LuFe2O4 has a 0.5 eV bandgap. Eg(Dy2Mo2O7) = 0.17 eV.